Reported measurements

Experiment gives V3Ir (Pm-3n, calorimetric) a Debye temperature of 460 K.

Experiment gives RbTh2Mn4P4N2 (I4/mmm, polycrystal, calorimetric) a Debye temperature of 311 K.

Experiments find that IrSi3 (P63mc, calorimetric) has a Debye temperature of 516 K.

Experiment gives InBi (P4/nmm, calorimetric) a Debye temperature of 120 K.

Experiment gives V (Im-3m, from the low-temperature heat capacity) a Debye temperature of 382 K.

Experiments find that SnCo3N (Pm-3m, calorimetric) has a Debye temperature of 275 K.

Experiments find that Re0.77Mo0.23 (P63/mmc, calorimetric) has a Debye temperature of 333 K.

Experiment gives PdTe (P63/mmc, NiAs-type hexagonal, calorimetric) a Debye temperature of 213 K.

Experiments find that Fe2.87GeTe2 (P63/mmc, calorimetric) has a Debye temperature of 222 K.

Experiments find that LuAuCu4 (F-43m, polycrystal, calorimetric) has a Debye temperature of 265 K.

Experiments find that TaSe2 (P63/mmc, 2H, calorimetric) has a Debye temperature of 202 K.

Experiment gives SrGaGe (P6/mmm, calorimetric) a Debye temperature of 250 K.

Experiments find that Al1.01Co0.99 (Pm-3m, calorimetric) has a Debye temperature of 630 K.

Experiment gives Zr3Ir (I-42m, polycrystal, calorimetric) a Debye temperature of 232 K.

Experiment gives URu3B2 (P-3, calorimetric) a Debye temperature of 249 K.

Experiment gives SrTiO3 (I4/mcm, calorimetric) a Debye temperature of 515 K.